Some typical values of the forbidden gap are 1.7 eV for BiCoO₃ and 0 eV for CeCo₁₂B₆.